Consider Cs2SnI5.28Cl0.72, which has a bandgap of 1.38 eV.

La2Au3Sn6 is metallic, so its bandgap is 0 eV.

CuCrSnSe4 is known to have a bandgap of around 0.5 eV.

The accepted value for the bandgap of BaHgSnSe4 is about 1.98 eV.

For UCuSn, the bandgap is zero.

The bandgap of La3Sn5 is 0 eV, as it is metallic.

The bandgap in CsBa2SnS4Cl amounts to about 2.6 eV.

Cs2CdSn3Se8 exhibits a bandgap of 2.16 eV.

How wide is the bandgap in Tl2SnSe3? It's around 1.3 eV.

K2Ag2SnSe4 has a bandgap of about 1.8 eV.